Table 7. Band gap of some solids
Material	E_g (eV)
vanadium(III) iodide	0.7
antimony sulfide iodide	1.84
Cs2Sn2Br3I3	1.56
Tm(IO3)3	4.1